How wide is the band gap in Gd3Sc2Ga3O12? It's 6.4 eV. Gd2TiZnO6 has a band gap of approximately 3.8 eV.